| Material | Band gap (eV) |
|---|---|
| NaB₃P₂S₁₀ | 3.42 |
| Fe₂B₂O₅ | 3.6 |
| URu₄B₄ | 0 |
| NbB₂ | 0 |
| CsBe₂BO₃F₂ | 8.23 |
| Re₂B | 0 |